The bandgap of PRhTa is 0 eV, as it is metallic.

CrTa₃S₆ is a metal ($E_g$ = 0 eV).

VTa₃S₆ is a metal, with no bandgap.

TaTe₂ is a metallic conductor, and has no bandgap.